What is the bandgap of caesium (Cs)? It has none, as it is a metal. The accepted value for the bandgap of Cs₄PbCl₆ is 4.37 eV. The bandgap of BaCsFe₄As₄ is 0 eV, as it is metallic. The conduction band of CsBa₂Nb₃O₁₀ lies about 3.25 eV above its valence band. Cs₄PbI₆ (E_g = 3.38 eV) is a wide-gap material. Cs₂Ag₂SnS₄ has a bandgap of 2.72 eV.